Measured properties

composition & method & value [A^3/atom] \\
\hline
Ir (Fm-3m, powder): Volume per atom at ambient conditions of fcc Ir with 25 at.% of the Ir replaced by Ru; smaller than the 14.156 A^3/atom of pure Ir, so Ru contracts the lattice & experiment & 14.01 \\
Bi (R-3m, 300 K): Volume per atom of the bcc phase of Bi (high-pressure Bi-V), extrapolated to 1 atm by a Vinet fit to compression data up to 222 GPa at 300 K; the volume itself, not a change from R-3m & experiment & 31.6 \\
SiNi (P213, powder, 300 K): Volume per atom of NiSi in the Pmmn (distorted CuTi-type) phase recovered to ambient pressure (stoichiometric P213 NiSi has 11.4289 A^3 per atom) & experiment & 11.626 \\
Ta (Im-3m, 300 K): Volume per atom of bcc Ta compressed to 100.9 GPa in helium at 300 K (1986 ruby scale), down from 18.033 A^3 at ambient pressure & experiment & 13.145 \\